[measured] CdTe (F-43m): Slope of the cubic lattice constant with Cd fraction x in CdxHg1-xTe, a = 6.4637 + 0.0202x A (Vegard's law holds; positive means that replacing Cd by Hg shrinks the lattice): value = 2.02 pm per unit CdTe mole fraction